Cs3Sb1.86Bi0.14Cl9
Bandgap: 2.88 eV

Li3Bi
Bandgap: 0.7 eV

Zr3Bi
Bandgap: 0 eV

TbV2BiO8
Bandgap: 2.62 eV

Sr2F2Bi0.667S2
Bandgap: 1.85 eV

Cs3Sb0.48Bi1.52Cl9
Bandgap: 2.88 eV

BiOCl
Bandgap: 3.22 eV

Bi2Sn2O7
Bandgap: 2.75 eV

PbBi2Nb2O9
Bandgap: 2.88 eV

SrBi2O6
Bandgap: 1.93 eV